For La₄As₃, the band gap is zero. How wide is the band gap in SmZnAsO? It's around 1.9 eV. GaAs0.4P0.6's band gap is 2.1 eV. CrFeAs is a metal (E_g = 0 eV). BaZn₂As₂ has a 0.23 eV band gap. GaP0.5As0.5 is known to have a band gap of around 2.03 eV. Argon (Ar) is characterized by a band gap of 14.2 eV. LuAG (Lu₃Al₅O₁₂) is an insulator whose band gap is 7.0 eV. Aluminium antimonide (AlSb) has a 1.6 eV band gap. The accepted value for the band gap of Ga0.25Al0.75As is approximately 2.0 eV.